Bandgap
- Cs2SnI5.28Cl0.72: 1.38 eV
- Cs3Bi2Br4.44I4.56: 2.13 eV